Table 2. Gap of some solids
Material	Eg (eV)
KCeSe4	1.59
La3LuSe6	1.26
Tl0.9In0.9Sn0.1Se2	1.66
La2Se3	2.3